Mn2AlB2 (Cmmm, powder, 2 K): Net saturation moment at 2 K, averaged over Mn and Fe atoms, with 90.4% of the Mn replaced by Fe by measurement -> value 1.18 muB per transition-metal atom
Mn3Ga (P63/mmc, polycrystal, 5 K): Net saturation moment at 5 K, averaged over Mn and Fe atoms, of hexagonal Mn2.9Ga with Fe replacing 30% of the Mn (not Ga) by measurement -> value 0.34 muB per transition-metal atom
Mn3Ga (P63/mmc, polycrystal, 5 K): Saturation moment at 5 K per Fe atom of hexagonal Fe2.9Ga, the end member in which Fe replaces all the Mn (not Ga) of Mn2.9Ga by measurement -> value 2.02 muB per transition-metal atom
Mn2AlB2 (Cmmm, 5 K): Net saturation moment at 5 K, averaged over Mn and Fe atoms, with 54% of the Mn replaced by Fe by measurement -> value 0.23 muB per transition-metal atom